CsSnBr0.99Cl2.01 possesses an energy gap of 2.42 eV. Cs2Sn2IBr5 is a semiconductor whose energy gap is 1.71 eV. Cs3Bi0.96Sb1.04Br9's energy gap is approximately 2.47 eV. CsCdBr3 is a wide-gap material with an energy gap of 4.1 eV.